GaPd (P213): Solubility limit of Sn on the Ga site of cubic (FeSi-type) GaPd: the largest fraction x in Ga1-xSnxPd reached in crystals grown from (Ga,Sn)-rich melts by measurement -> value 0.15 fraction of Ga sites